compound	bulk modulus (lab-measured) [GPa]
MnCr2O4 (Fd-3m, powder)	199.2